The conduction band of CoGeTe lies 0.6 eV above its valence band. Ga₂SeTe₂ is a semiconductor. Its band gap is 1.27 eV. The valence and conduction bands of Bi(SbTe₂)₃ are separated by approximately 0.17 eV. Consider CuTeI, which has a band gap of around 1.4 eV.